Band gap
- PbTaSe2: 0 eV
- Tl4PbSe3: 0.34 eV
- Ag7PbP3S12: 2.09 eV
- KPb2Br5: 4.12 eV
- Rb4Pb(PSe4)2: 2.22 eV
- Pb0.9Cd0.1I2: 2.4 eV
- Pb0.85Sn0.15Te: 0.11 eV
- lead bismuth niobate (PbBi2Nb2O9): 2.88 eV
- PbSnS2: 1.05 eV
- lead(II) selenide: 0.27 eV